Sr2InSbO6 (E_g = 4.2 eV) is a wide-gap material. The conduction band of GaAs0.2Sb0.8 lies 0.68 eV above its valence band.